Tl3Bi3(PS4)4 exhibits a gap of 1.88 eV. Bi2Se3 possesses a gap of around 0.27 eV.